Laboratory data

- BaFe2Se3 (Pnma, the centre of the highest band, at 5 K, by inelastic neutron scattering, on a powder): highest magnon energy (experimental) 198 meV